Measurements on Si (Fd-3m, surface, diamond) yield a work function of 4.85 eV. Measurements on SrTi0.986Nb0.014O3 (Pm-3m, surface, (001) face, perovskite, 300 K) yield a work function of 4.5 eV. Measurements on SrTiO3 (Pm-3m, surface, (001) face, cubic perovskite) yield a work function of 4.6 eV. By experiment, one obtains for P0.988Sb0.012 (Cmce, doped, orthorhombic black phosphorus) a work function of 4.25 eV. Measurements on Te (P3121, ceramic, trigonal) yield a work function of 4.69 eV. Measurements on Au (Fm-3m, surface, (110) face, fcc, (110) 1x2 reconstructed) yield a work function of 5.28 eV. By experiment, one obtains for Ir (Fm-3m, (111) face) a work function of 5.55 eV. By experiment, one obtains for InSe (R3m, (001) face) a work function of 4.5 eV. By experiment, one obtains for Cu (Fm-3m, surface, (100) face, fcc) a work function of 4.77 eV. By experiment, one obtains for Mo (Im-3m, (110) face) a work function of 4.95 eV. Measurements on K (Im-3m, nanostructure, 233 K) yield a work function of 2.329 eV. By experiment, one obtains for TiC0.96 (Fm-3m, (100) face) a work function of 3.8 eV. By experiment, one obtains for Pt (Fm-3m, surface) a work function of 5.65 eV. Measurements on Mo (Im-3m, (111) face) yield a work function of 4.42 eV. Measurements on FePS3 (C2/m, surface, (001) face, monoclinic layered) yield a work function of 5.35 eV. By experiment, one obtains for NiAl (Pm-3m, surface, (110) face, CsCl structure (B2)) a work function of 4.81 eV. By experiment, one obtains for Lu (P63/mmc) a work function of 3.3 eV. Measurements on Al (Fm-3m, (110) face) yield a work function of 4.23 eV. By experiment, one obtains for Zn1.12Sn0.88N2 (P63mc) a work function of 4.4 eV. Measurements on BiTeBr (P3m1, surface, (001) face, 300 K) yield a work function of 6 eV. By experiment, one obtains for Mo (Im-3m, film) a work function of 4.7 eV. Measurements on Pt (Fm-3m, film) yield a work function of 5.5 eV. By experiment, one obtains for Fe (Im-3m, surface, bcc) a work function of 4.68 eV. Measurements on Sm (R-3m, film, 295 K) yield a work function of 2.7 eV. Measurements on TlBiSe2 (R-3m, surface, (001) face, 300 K) yield a work function of 4.7 eV. By experiment, one obtains for W (Im-3m, (321) face) a work function of 4.49 eV. Measurements on SrAl4 (I4/mmm, surface, (001) face, body-centred tetragonal) yield a work function of 3.05 eV. By experiment, one obtains for Cu (Fm-3m, film) a work function of 4.63 eV. By experiment, one obtains for Gd (P63/mmc) a work function of 3.1 eV. Measurements on Co (Fm-3m, film, (100) face) yield a work function of 4.75 eV. By experiment, one obtains for LaB6 (Pm-3m, (100) face, 300 K) a work function of 2.68 eV. Measurements on Mo (Im-3m, (116) face) yield a work function of 4.31 eV.